| Crystal | Eg (eV) |
|---|---|
| LaScO₃ | 6.0 |
| CsAu(IO₃)₄ | 2.6 |
| Sr₂TiO₄ | 3.52 |
| DyV₂BiO₈ | 2.66 |
| KTiNbO₅ | 3.6 |
| TeO₃ | 3.25 |
| Ti₄Co₂O | 0 |
| Be₂SiO₄ | 8.5 |
| RbIO₃ | 4.0 |
| LaGaO₃ | 4.4 |